formula, source, value [muB per Co]
"CoGeO3 (C2/c): Approximate low-temperature magnetisation along c, per Co atom, of monoclinic CoGeO3 once a field above about 8 T along c has turned the antiferromagnet into the fully field-polarised (parallel) state", lab-measured, 3